The band gap of U₂SnRh₂ is 0 eV, as it is metallic.

SrHgSnS₄ is a semiconductor whose band gap is about 2.72 eV.

Consider Sn₂P₂Se₆, which has a band gap of about 1.73 eV.

The band gap in KInSn₂S₆ amounts to 2.17 eV.

The band gap of Cs₂SnAs₂Se₉ (1.45 eV) is narrower than that of ZnSnP₁₄ (1.6 eV).

NbNi₂Sn is a metal, with no band gap.

ZrSnS₃ has a band gap of around 1.16 eV.

MgSnN₂ is a semiconductor. Its band gap is about 2.3 eV.

CdSnO₃ is characterized by a band gap of 3.0 eV.